The band gap is 4.63 eV in Cs2SnCl5.77Br0.23, against 2.07 eV in Cs₃Bi₂I₆Cl₃. With a band gap of 1.8 eV, InSb₂S₄Cl is a semiconductor. What is the band gap of CsPbBr0.6Cl2.4? It is 2.79 eV. PbCl₂ is characterized by a band gap of approximately 4.88 eV. BiSCl is a semiconductor whose band gap is about 1.89 eV.